The valence and conduction bands of hafnia (HfO2) are separated by 5.8 eV.

The bandgap of GeFe2O4 is 2.3 eV.

FeZnMo3O8 is a semiconductor. Its bandgap is approximately 1.2 eV.

It takes 2.47 eV to lift an electron across the bandgap of SiHO0.14.

Strontium tetraborate (SrB4O7) possesses a bandgap of 10.33 eV.

How wide is the bandgap in disilver oxide (Ag2O)? It's 1.2 eV.